The conduction band of ZnTa2O6 lies around 4.36 eV above its valence band.

LaCoPO is a metallic conductor, and has no band gap.

ThSeO's band gap is about 1.65 eV.

NdVO4 (zircon) is a wide-gap material whose band gap is around 3.72 eV.

It takes about 1.8 eV to lift an electron across the band gap of Y0.667Cu3Ti4O12.

Na2H3C3N3O4 is known to have a band gap of 5.06 eV.

SnO exhibits a band gap of around 0.7 eV.

ScV0.3P0.7O4 is characterized by a band gap of 3.94 eV.

SnWO4 (α) and Sr2MgSi2O7 have band gaps of 1.7 and 7.0 eV, respectively.